Table 9. Band gap of some solids
Material	E_g (eV)
strontium orthovanadate (Sr3V2O8)	3.75
V3Sb	0